Cs2ZnGe3S8 (E_g = 3.32 eV) is a wide-gap material.

Sr2SnS3F2 possesses a bandgap of approximately 3.06 eV.

LaBS3 (E_g = 3.18 eV) is a wide-gap material.

The valence and conduction bands of Ba2SrSc2Cu2S2O5 are separated by 3.12 eV.